Band gap
- Rb2Ba(MoO4)2: 4.4 eV
- Ba3(VO4)2: 3.8 eV
- Ba2BiInS5: 1.55 eV
- Ba3Lu4O9: 5.64 eV
- barium zirconate: 5.3 eV
- Ag2BaSiS4: 2.2 eV